Measured properties

Cd (P63/mmc, 300 K) | experimental | elastic constant C13 39.9 GPa
Gd (P63/mmc, 295 K) | experimental | elastic constant C13 21 GPa
Fe2SiO4 (Pnma) | experimental | elastic constant C13 94.4 GPa
MgCO3 (R-3c) | experimental | elastic constant C13 58.8 GPa